It takes 1.97 eV to lift an electron across the bandgap of Cu₂WO₄.

How wide is the bandgap in CuTa₂O₆? It's approximately 2.4 eV.

The bandgap is 3.76 eV in Cu₆Ge₆O₂₄H₁₂, against 1.07 eV in BiCuSO.

Cu2GeS1.8Se1.2 has a bandgap of 1.43 eV.

EuCu₃Fe₄O₁₂ possesses a bandgap of 0.12 eV.

CuInS0.8Se1.2 ($E_g$ = 1.09 eV) is a semiconductor.

For CuRhO₂, the bandgap is around 1.9 eV.

LaNi₃Cu₂ is a metal, with no bandgap.

How wide is the bandgap in CuSbSe₂? It's approximately 1.1 eV.